Energy gap
- Ba3Sc1.5In0.5O5Cu2S2: 2.8 eV
- Na2In2GeSe6: 2.47 eV
- In0.14Ga0.86Sb: 0.55 eV
- Ti2InC: 0 eV
- AgIn5Te8 (alloy): 0.99 eV
- Cs2InAgBr6: 2.36 eV
- Ga0.2In0.8Sb: 0.23 eV
- InOOH: 3.7 eV
- AgInSe2: 1.23 eV
- NdInO3: 4.13 eV